The forbidden gap is 3.12 eV for Na₂SrSnS₄, 3.15 eV for Sr0.93La0.07TiO3, 1.42 eV for SrCuO₂ and 4.81 eV for Sr₄Ta₂O₉.